| Material | Band gap (eV) |
|---|---|
| CdLa2S4 | 2.6 |
| LaMg6Ga6S16 | 3.0 |
| IrS2 | 0.9 |
| S | 2.6 |